Another example is Li2PdO3, with a forbidden gap of 2.29 eV.

YPd3 is metallic, so its forbidden gap is 0 eV.

Pb2P2S6 possesses a forbidden gap of 2.57 eV.

The conduction band of SnTe(PbSe)4 lies about 0.14 eV above its valence band.